Sn2SbS1.5Se0.5I3 and SbI₃(S₈)₃ have band gaps of 1.55 and 2.52 eV, respectively. The conduction band of SbI₃ lies 2.3 eV above its valence band. ScNiSb is a narrow-gap material with a band gap of 0.38 eV. The valence and conduction bands of CoSb₂ are separated by around 0.17 eV. Ca6Sb0.94Bi1.06N2 is a semiconductor. Its band gap is approximately 1.1 eV.